Take the gap of AgCl to be 3.2 eV.

With a gap of 2.07 eV, Cs₃Bi₂I₆Cl₃ is a semiconductor.

Rb₂SnBr₃Cl₃ is characterized by a gap of around 3.14 eV.

Another example is Bi1.5Sb0.5YO4Cl, with a gap of 2.1 eV.